K2Ag2SnS4
Band gap: 2.66 eV

Ba0.42Sr0.58Si2
Band gap: 1.17 eV

strontium niobium oxynitride (SrNbO2N)
Band gap: 1.8 eV

Ag2SrGeS4
Band gap: 1.73 eV

SrSn(PO4)2
Band gap: 3.76 eV

Sr2ScO3F
Band gap: 5.38 eV

SrSnP
Band gap: 0 eV

SrNdCuS3
Band gap: 1.94 eV

Li2SrGeS4
Band gap: 3.75 eV

strontium hafnate
Band gap: 6.1 eV